The band gap is 6.2 eV for KNiF3, 5.2 eV for PbClF, 2.97 eV for TiOF2, 2.91 eV for C20H6F12N2S2, 0 eV for Hg3NbF6, 3.0 eV for ThNF, 5.1 eV for SnB2O3F2, 9.5 eV for BaMgF4, 7.0 eV for ZnF2 and 3.1 eV for SrCuSF.